AlN is known to have an energy gap of about 6.2 eV. For CdAl2S4, E_g = 4.2 eV. UAlRh has no energy gap: it is a metal. Take the energy gap of Al2Se3 to be 3.1 eV.